PrSF
Band-gap energy: 2.6 eV

Pr3IrO7
Band-gap energy: 0.5 eV

Pr2TeO6
Band-gap energy: 3.7 eV

PrMo6S8
Band-gap energy: 0 eV

PrO2
Band-gap energy: 2.0 eV

praseodymium disilicide (PrSi2)
Band-gap energy: 0 eV

BaPrCuS3
Band-gap energy: 2.1 eV

ThPt2
Band-gap energy: 0 eV

platinum (Pt)
Band-gap energy: 0 eV

PtTa
Band-gap energy: 0 eV